The forbidden gap of Tl3AsS4 (1.8 eV) is narrower than that of Eu2ZnGe2S6O (2.35 eV). The conduction band of Pb9As4S15 lies 1.6 eV above its valence band. Hafnium disulfide possesses a forbidden gap of around 1.96 eV.